Experimental results

| compound | linear thermal expansion coefficient [10⁻⁶/K], measured |
|---|---|
| UNiGeH (P63/mmc, powder, in the basal plane, 300 K) | 6.8 |
| HoPO4 (I41/amd, a mean over that range, from 293 to 1,273 K, on a sintered polycrystal) | 6.2 |